The accepted value for the bandgap of lead bromide is about 4.23 eV.

Cs2SnCl2.97Br3.03 (Eg = 3.59 eV) is a wide-gap material.

It takes 2.26 eV to lift an electron across the bandgap of Pb3.0SBr1.2I2.8.

What is the bandgap of niobium pentabromide? It is approximately 2.0 eV.